| Crystal | Band gap (eV) |
|---|---|
| KEuSiS₄ | 1.72 |
| EuCu₅ | 0 |